Table 6. Bandgap of some solids
Material	E_g (eV)
Zr0.25Nb0.75	0
Ba2ZrTiO6	3.3
zirconium(IV) selenide (ZrSe2)	1.2
HfZr2	0
Ba2Hf0.96Zr1.04S6	1.92
zirconium monosilicide (ZrSi)	0
zirconium trisulfide	2.1
Ti0.75Zr0.25	0
barium zirconium sulfide	1.81
zirconium titanate (ZrTiO4)	3.65